Values from experiment

compound	value (experimental) [muB per Cr]
CrO2 (P42/mnm, film, 45 nm, (100) face, 300 K): Room-temperature (300 K, not ground-state) saturation moment per Cr of a 45 nm CrO2(100) film on TiO2, scaled to an assumed 2.0 muB at 10 K. It is lower than the 1.43 muB of a 100 nm film; the authors attribute the fall on thinning to greater substrate strain	1.23